The band gap in MgWO4 amounts to around 4.06 eV.

The accepted value for the band gap of MoH2Te2O8 is approximately 3.39 eV.

The band gap is 3.68 eV in SmTaO4, against 3.14 eV in NaNO2.

InBO3's band gap is 5.3 eV.

Pb2Nb2Se4O15 (Eg = 3.15 eV) is a wide-gap material.

Going from ZnV2O6 to AgNb0.35Ta0.65O3, the band gap rises from 2.09 eV to 3.0 eV.

PbVO2(SeO3)F (Eg = 2.69 eV) is a semiconductor.

The conduction band of Ti0.95Sb0.05O2 lies 3.1 eV above its valence band.